Measured properties

- C8H5BrO4 (P-1, 150 K): unit cell (lab-measured) 11.15 Å³ per atom
- BaSr(MoO4)2 (I41/a): unit cell (lab-measured) a = 5.507 Å, c = 12.479 Å
- TbGa2Co3 (P6/mmm): unit cell (lab-measured) a = 8.813 Å, c = 4.063 Å
- InCu(PSe3)2 (P-31c): unit cell (lab-measured) a = 6.39 Å, c = 13.34 Å
- CuTi1.1Sn0.9S4 (Fd-3m, 300 K): unit cell (lab-measured) a = 10.196 Å
- CH7O3N5 (P-1, 296 K): unit cell (lab-measured) 9.08 Å³ per atom
- Eu (Im-3m): unit cell (lab-measured) a = 4.606 Å, 48.86 Å³ per atom
- Cu2CdSnSe4 (I-42m, ceramic, stannite, 300 K): unit cell (lab-measured) a = 5.829 Å, c = 11.404 Å
- UGe2 (Cmmm): unit cell (lab-measured) a = 4.018 Å, b = 15.083 Å, c = 4.098 Å
- Cu2ZnSnS4 (I-4, powder, kesterite): unit cell (lab-measured) a = 5.435 Å, c = 10.844 Å
- Hf3N4 (I-43d, powder): unit cell (lab-measured) a = 6.702 Å
- MoH8C2Cl3O3 (P21/c, 100 K): unit cell (lab-measured) 12.68 Å³ per atom
- Ag7AsS6 (P213): unit cell (lab-measured) a = 10.475 Å, 20.52 Å³ per atom
- Rb2NaVF6 (Fm-3m): unit cell (lab-measured) a = 8.468 Å
- SmRh6Ge4 (P-6m2): unit cell (lab-measured) a = 7.141 Å
- Sm3Co29Si4B10 (P4/nmm): unit cell (lab-measured) a = 11.22 Å, c = 7.877 Å, 10.78 Å³ per atom
- Ca2MgSi2O7 (P-421m): unit cell (lab-measured) a = 7.86 Å, c = 5.024 Å, 12.93 Å³ per atom
- Ba0.5Sr0.5Ti0.8Zr0.2O3 (Pm-3m): unit cell (lab-measured) a = 4.005 Å
- AgC6O3N4H6 (C2/c, 100 K): unit cell (lab-measured) 14.19 Å³ per atom
- C9H8S (P-1, 100 K): unit cell (lab-measured) 9.55 Å³ per atom
- CuC2NCl3 (C2/c): unit cell (lab-measured) 26.77 Å³ per atom
- CrCuO2 (R-3m): unit cell (lab-measured) a = 2.973 Å, c = 17.1 Å, 10.91 Å³ per atom
- GdNi (Cmcm): unit cell (lab-measured) a = 3.778 Å, b = 10.365 Å, c = 4.221 Å, 20.66 Å³ per atom
- PrH6C3O9 (P-1, 273 K): unit cell (lab-measured) 10.44 Å³ per atom
- H8C3NO3 (P21, 293 K): unit cell (lab-measured) 8.25 Å³ per atom
- ScBrO (Pmmn, 293 K): unit cell (lab-measured) a = 3.55 Å, b = 3.954 Å, c = 8.7 Å, 20.36 Å³ per atom
- NaMgF3 (Pnma, 293 K): unit cell (lab-measured) a = 5.484 Å, b = 7.654 Å, c = 5.325 Å, 11.18 Å³ per atom
- Li3TaO4 (Fm-3m, 295 K): unit cell (lab-measured) a = 4.214 Å
- NaTi2BiO6 (Cc, 295 K): unit cell (lab-measured) a = 9.516 Å, b = 5.486 Å, c = 5.505 Å
- V2PC (P63/mmc, powder, 293 K): unit cell (lab-measured) a = 3.076 Å, c = 10.915 Å
- KLuS2 (R-3m): unit cell (lab-measured) c = 21.79 Å
- Ti0.9829La0.0171O2 (I41/amd, nanostructure): unit cell (lab-measured) a = 3.795 Å, c = 9.458 Å